Consider Sr₂MnGe₂OS₆, which has a band gap of around 3.2 eV. What is the band gap of LiGe₂N₃? It is approximately 4.16 eV. Take the band gap of Cu0.645Ga0.615Ge0.38S2 to be 2.28 eV. HgEuGeSe₄ has a wider band gap (1.97 eV) than GeS0.79Se0.21 (1.49 eV). $E_g$(Cu0.735Ga0.71Ge0.285S2) = 2.11 eV.